Gadolinium stannate is a wide-gap material. Its bandgap is 4.9 eV.

LaGaS2O is a semiconductor whose bandgap is 3.0 eV.